Measured properties

By experiment, one obtains for Fe (Im-3m, polycrystal, 295 K) a longitudinal speed of sound of 5.95 km/s.

By experiment, one obtains for RbBr (Fm-3m) a longitudinal speed of sound of 2.591 km/s.

By experiment, one obtains for InGeTe3 (R-3, polycrystal) a longitudinal speed of sound of 2.573 km/s.

Measurements on AgInSe2 (I-42d, ceramic, tetragonal chalcopyrite) yield a longitudinal speed of sound of 3.296 km/s.

Measurements on Ca5Al2Sb6 (Pbam, polycrystal, 300 K) yield a longitudinal speed of sound of 4.1 km/s.

Measurements on KF (Fm-3m, at 298 K) yield a longitudinal speed of sound of 4.64 km/s.

Measurements on BaSnO3 (Pm-3m, at 95% of full density, at room temperature, by ultrasonic pulse-echo, on a polycrystal) yield a longitudinal speed of sound of 6.37 km/s.

By experiment, one obtains for Yb (Fm-3m) a longitudinal speed of sound of 1.94 km/s.

By experiment, one obtains for LiBr (Fm-3m) a longitudinal speed of sound of 3.621 km/s.

By experiment, one obtains for LiCoO2 (R-3m, roughly, at 95% of full density, by pulse-echo ultrasound, on a textured polycrystal) a longitudinal speed of sound of 6.96 km/s.

By experiment, one obtains for W (Im-3m, polycrystal, 295 K) a longitudinal speed of sound of 5.22 km/s.

By experiment, one obtains for Pt (Fm-3m, 298 K) a longitudinal speed of sound of 3.96 km/s.

Measurements on Zr (P6/mmm, polycrystal) yield a longitudinal speed of sound of 4.996 km/s.

Measurements on HfCoSb (F-43m, ceramic, half-Heusler) yield a longitudinal speed of sound of 4.703 km/s.

Measurements on Pt (Fm-3m, polycrystal) yield a longitudinal speed of sound of 4.08 km/s.

By experiment, one obtains for C (Fd-3m, 295 K) a longitudinal speed of sound of 18.15 km/s.

By experiment, one obtains for ZnTiNi2Sb2 (F-43m) a longitudinal speed of sound of 4.72 km/s.

Measurements on NaBr (Fm-3m, at 298 K) yield a longitudinal speed of sound of 3.28 km/s.

Measurements on ZrMo2 (Fd-3m, on a polycrystal) yield a longitudinal speed of sound of 5.73 km/s.

By experiment, one obtains for KCl (Fm-3m) a longitudinal speed of sound of 4.09 km/s.

Measurements on NaCdSb (Pnma, ceramic) yield a longitudinal speed of sound of 2.836 km/s.

Measurements on Ag (Fm-3m, polycrystal, 295 K) yield a longitudinal speed of sound of 3.65 km/s.

Measurements on Nb2AlC (P63/mmc, polycrystal) yield a longitudinal speed of sound of 7.125 km/s.